Table 9. Bandgap of some solids
Material	E_g (eV)
CuGa0.95In0.05S2	2.41
UAsS	0
SbI3(S8)3	2.52
SrTb2S4	2.88